RbPbCO3F has a band gap of 4.1 eV.

With a band gap of 4.3 eV, K3WO3F3 is a wide-gap material.

The conduction band of RbBe2BO3F2 lies around 8.18 eV above its valence band.

Zn2NF is known to have a band gap of about 2.8 eV.

K2SbF2Cl3 is a wide-gap material whose band gap is 4.01 eV.

With a band gap of 3.39 eV, Nb3O7F is a wide-gap material.